## BS (R-3m, powder, rhombohedral, gamma-GaS type, 300 K): d ln(omega)/dP at P=0, E(4)
Measured results
value: 0.0071 1/GPa

## Ti3GeC2 (P63/mmc, powder, 295 K): Linear coefficient of the relative lattice constant c/c0 against quasi-hydrostatic pressure P, from the fit c/c0 = 1 - 0.0016 P + 5e-6 P^2 (P in GPa, 0 to 51 GPa, room temperature); negative means c shrinks
Measured results
value: -0.0016 1/GPa

## Ti3GeC2 (P63/mmc, powder, 295 K): Linear coefficient of the relative cell volume V/V0 against quasi-hydrostatic pressure P, from the fit V/V0 = 1 - 0.0046 P + 3e-5 P^2 (P in GPa, 0 to 51 GPa, room temperature, V0 = 146.6 A^3); negative means the cell shrinks
Measured results
value: -0.0046 1/GPa